With a band gap of 2.55 eV, Ga4SnSe7 is a semiconductor.

Another example is Sn2SbS1.5Se0.5I3, with a band gap of 1.55 eV.